Cs2LiVO4 has a 3.7 eV band gap.

Ti0.997V0.003O2 is characterized by a band gap of 3.16 eV.

Pb2V2Se2O11 is a semiconductor. Its band gap is 2.39 eV.

V3Pt is a metal, with no band gap.